| Material | Band-gap energy (eV) |
|---|---|
| Cs3Bi2Br4.44I4.56 | 2.13 |
| TlBiS2 | 0.4 |